MgDy2S4
Bandgap: 2.38 eV

MgCu2
Bandgap: 0 eV